The band gap is 3.81 eV for Li0.95Zn0.05Ge1.95Ga0.05N3 and 1.86 eV for Ag0.5Ga0.5Ge0.5Se2.